Values from experiment

## GaP (F-43m)
Measured results
highest zone-centre phonon: 365 cm⁻¹

## BiNbO4 (P-1, powder)
Measured results
highest zone-centre phonon: 900 cm⁻¹

## LiC6 (P6/mmm)
Measured results
highest zone-centre phonon: 1600 cm⁻¹

## Mg2As0.2P1.8O7 (C2/m)
Measured results
highest zone-centre phonon: 1210 cm⁻¹